Measured properties

[measured] FeCo (Pm-3m, film, 10 nm, 300 K): Room-temperature saturation moment of B2-ordered Co2FeAl (CoFe with half of the Fe replaced by Al), per four-atom Co2FeAl unit, that is per two CsCl-type cells: value = 4.9 muB per Co2FeAl (four atoms)